CsInSn2Se6 (E_g = 1.78 eV) is a semiconductor.

The forbidden gap in Hf0.3Ti0.7Se2 amounts to 0.1 eV.

It takes 2.22 eV to lift an electron across the forbidden gap of Ba2ZnCu2(SeO)2.

The accepted value for the forbidden gap of RbHfCuSe3 is about 1.2 eV.

The valence and conduction bands of Na2In2GeSe6 are separated by 2.47 eV.

NbAgSe2O7 possesses a forbidden gap of 3.12 eV.